Values from experiment

As measured, NbSe2 (P63/mmc, along c) is found to have a plasma energy of 1.2 eV.
As measured, Fe (Im-3m) is found to have a plasma energy of 4.1 eV.
V3Si (Pm-3n, by far-infrared transmission, on a film) was studied experimentally, and its plasma energy equals 2.9 eV.
VSi2 (P6222) was studied experimentally, and its plasma energy equals 2.8 eV.